Values from experiment

| compound | unit cell, experimental |
|---|---|
| C6H11I3N2O (P21/c, 150 K) | a = 7.165 Å, b = 15.559 Å, c = 11.32 Å |